The band gap in CaTaO₂N amounts to around 2.4 eV. E_g(CaAs₃) = 0.17 eV. CaMgZnN₂ (E_g = 2.45 eV) is a semiconductor. The conduction band of CaBi₄Ti₄O₁₅ lies approximately 3.36 eV above its valence band. Another example is Ca₂CdP₂, with a band gap of about 1.98 eV. Ca6As1.01Sb0.99N2 is characterized by a band gap of around 1.5 eV. CaIrSi₃ has a band gap of 0 eV. It is a metal. Ca₅In₂Sb₆ is a semiconductor whose band gap is about 0.64 eV. CaIr₂ is a metal, with no band gap. What is the band gap of Ca₂NiOsO₆? It is 0.33 eV.